Values from experiment

- WC (P-6m2): elastic constant C12 (experimental) 254 GPa
- PbMg0.333Nb0.667O3 (Pm-3m, cubic perovskite, 300 K): elastic constant C12 (experimental) 76 GPa
- YbAl3 (Pm-3m, cubic AuCu3-type, 300 K): elastic constant C12 (experimental) 18 GPa
- Ta (Im-3m, 300 K): elastic constant C12 (experimental) 157.4 GPa
- Mn3Al2(SiO4)3 (Ia-3d, 295 K): elastic constant C12 (experimental) 114 GPa
- SmScO3 (Pnma): elastic constant C12 (experimental) 122 GPa
- Lu (P63/mmc): elastic constant C12 (experimental) 32 GPa
- Xe (Fm-3m, 10 K): elastic constant C12 (experimental) 2.82 GPa
- GdAl2 (Fd-3m, 4 K): elastic constant C12 (experimental) 34.92 GPa
- PbTe (Fm-3m, 303.2 K): elastic constant C12 (experimental) 7.65 GPa
- LiI (Fm-3m, an adiabatic constant, at room temperature): elastic constant C12 (experimental) 14.3 GPa
- RbI (Fm-3m): elastic constant C12 (experimental) 3.4 GPa
- Mg(OH)2 (P-3m1, brucite (CdI2-type, trigonal), 300 K): elastic constant C12 (experimental) 44.4 GPa
- SiO2 (P41212): elastic constant C12 (experimental) 3.8 GPa
- SiO2 (P43212): elastic constant C12 (experimental) 3.8 GPa
- Fe0.66Ni0.34 (Fm-3m): elastic constant C12 (experimental) 92 GPa
- Sn (Fd-3m): elastic constant C12 (experimental) 33 GPa
- Fe81.23Ga18.6C0.17 (Im-3m): elastic constant C12 (experimental) 145.3 GPa
- Al (Fm-3m, 300 K): elastic constant C12 (experimental) 60.41 GPa
- BeO (P63mc, 300 K): elastic constant C12 (experimental) 126.5 GPa
- AlAs (F-43m, film): elastic constant C12 (experimental) 57.5 GPa
- Fe82.33Ga17.6C0.07 (Im-3m): elastic constant C12 (experimental) 130 GPa
- KLiSO4 (P63, 295 K): elastic constant C12 (experimental) 29.2 GPa
- KTaO3 (Pm-3m, cubic perovskite): elastic constant C12 (experimental) 102.7 GPa